SrNb2V2O11 is a semiconductor whose band gap is around 2.01 eV. Diniobium pentoxide (Nb2O5) is a wide-gap material whose band gap is 3.4 eV.